The band-gap energy is 3.06 eV for K2Mg0.5Zn2.5Se4 and 3.8 eV for K2SrTa2O7.